The accepted value for the forbidden gap of Ba4Hf1.056Zr2.944S12 is about 1.88 eV.

The forbidden gap of HfZr2 is 0 eV, as it is metallic.